Reported measurements

composition & method & unit cell \\
\hline
YBO3 (Cmcm) & experiment & a = 11.335 Å, b = 6.544 Å, c = 8.81 Å, 10.89 Å³ per atom \\
YRh3B0.25C0.75 (Pm-3m) & experiment & a = 4.143 Å \\
Ni0.8Fe0.2Al2O4 (Fd-3m) & experiment & a = 8.058 Å \\
Ni4N (Pm-3m, film, 20 nm) & experiment & a = 3.745 Å \\